LaPt is a metal, with no forbidden gap.

UPt4Au has a forbidden gap of 0 eV. It is a metal.

The forbidden gap of LaPt4Ge12 is 0 eV, as it is metallic.

CePtAl3 has no forbidden gap: it is a metal.